YCuTe2 is characterized by a band gap of 0.6 eV. The band gap in Zn3Ga2Te6 amounts to 1.53 eV.